Forbidden gap
- lithium iodide: 6.1 eV
- Cs2Au2I6: 1.31 eV
- Pb5S2I6: 1.8 eV
- BaBrI: 5.58 eV
- SnSe0.67S0.3I0.03: 0.97 eV
- Pb3.0SBr2.6I1.5: 2.33 eV